Measured properties

Task: give the experimental result for Al0.618Ga0.382N (P63mc, film, at 1064 nm, in the basal plane).
Answer: refractive index 2.2

Q: What refractive index has been measured for Sb2Se3 (Pnma, film, at 1550 nm, middle principal value)?
A: 4.4.

Task: give the experimental result for Al0.618Ga0.382N (P63mc, film, at 1064 nm, along c).
Answer: refractive index 2.2

Task: give the experimental result for Al1.04Fe0.01Cu0.01As0.96O4 (P3121, at 589 nm, in the basal plane).
Answer: refractive index 1.6

Q: What refractive index has been measured for K0.94Ca0.02Na0.01Cu2.03Zn0.02Fe0.01S2.05O10H2.59 (C2/m, at 589 nm, least principal value)?
A: 1.6.

Task: give the experimental result for Al0.452Ga0.548As (F-43m, at 1550 nm, zinc blende, 293 K).
Answer: refractive index 3.1

Q: What refractive index has been measured for K2Mg2Cr3O12 (P213, powder, at 589 nm)?
A: 1.9.

Q: What refractive index has been measured for ZnWO4 (P2/c, at 600 nm, middle principal value)?
A: 2.2.

Task: give the experimental result for GaN (P63mc, film, at 1064 nm, wurtzite (hexagonal), in the basal plane).
Answer: refractive index 2.3

Task: give the experimental result for BaCl2O2H4 (P21/c, powder, at 589 nm, greatest principal value).
Answer: refractive index 1.7

Q: What refractive index has been measured for Ca2MgP2(H2O5)2 (P-1, at 589 nm, greatest principal value)?
A: 1.7.

Task: give the experimental result for Sr2Nb2O7 (Cmc21, film, 60 nm, at 589.3 nm).
Answer: refractive index 2.1

Q: What refractive index has been measured for NH4CdCl3 (Pnma, powder, at 589 nm, least principal value)?
A: 1.7.

Q: What refractive index has been measured for SrSiO3 (C2/c, at 656 nm, least principal value)?
A: 1.6.

Task: give the experimental result for ThSiO4 (I41/amd, at 589 nm, in the basal plane).
Answer: refractive index 1.8

Task: give the experimental result for CsSbF6 (R-3, powder, at 589 nm, in the basal plane).
Answer: refractive index 1.4